Laboratory data

composition, source, value [cm-1]
"Sb2Te3 (R-3m, powder): Frequency of the Eg(2) Raman mode with 10% of the Sb replaced by Bi (Bi0.2Sb1.8Te3), down from a literature value of 114.2 cm-1 in pure Sb2Te3", measured, 110.6
MgO (Fm-3m): Photon energy at the peak of the lower of two strong ultraviolet absorption bands that trace Fe3+ introduces inside the band gap of MgO (4.3 eV), measured, 34700
"MoWSe4 (P-6m2, powder): Position of the highest of three broad Raman bands in Mo0.5W0.5SSe, i.e. with half of the Se replaced by S (x = 0.5); an approximate absolute frequency, not a shift", measured, 400
HfN (Fm-3m): Position of the upper (longitudinal) zone-boundary acoustic Raman band under 10 GPa of pressure; up from 169 cm-1 at 0 GPa, measured, 171
"CaO (Fm-3m, powder): Photon energy of the A excitation band (6s2 1S0 to 6s6p 3P1) of Bi3+ dopant ions in CaO", measured, 28935
"SiO2 (P3121): Frequency of the highest alloy-induced Si-O-Ge bridge Raman line in alpha-quartz with 95.6% of Si replaced by Ge, at room temperature. The line is absent from pure SiO2 and GeO2, and moves down slightly as Ge increases", measured, 1023.1
"SrTiO3 (Pm-3m, film): Approximate position of the lower of two infrared reflectance features of (SrTiO3)n/(CaTiO3)n superlattices that remain after subtracting a fitted mix of SrTiO3 and CaTiO3 film spectra, ascribed to Ti-O vibrations at the interfaces", measured, 500
"CdSe (F-43m): Approximate frequency of a weak low-temperature infrared feature in Te-rich zinc-blende CdSe1-xTex, assigned to the localized vibration of Se on a Te site (the limit of the CdSe-like mode as nearly all Se is replaced by Te)", measured, 175
"BaTiO3 (Amm2, film, 295 K): Room-temperature frequency of the E(1TO) soft mode in a (001) BaTiO3/SrTiO3 superlattice with equally thick layers and a period of 136 Å (about 17 Ba then 17 Sr planes); it is about 35 cm-1 in a plain BaTiO3 film and rises as the period shortens", measured, 115
"InSb (F-43m): TO phonon frequency (not a shift) of the main, InSb-like reststrahlen band in InSb with 8% of the Sb replaced by As; reported as similar to that of pure InSb", measured, 185
"GaN (P63mc, film, wurtzite, 300 K): phonon deformation potential b of A1(TO), per unit strain", measured, -1182
"TaTe4 (P4/mcc, 295 K): Frequency of the upper A1g Raman mode (Te motion) with all Ta replaced by Nb (x = 1 in Ta1-xNbxTe4), slightly down from 145.8 cm-1 in TaTe4 (x = 0), at room temperature", measured, 144.3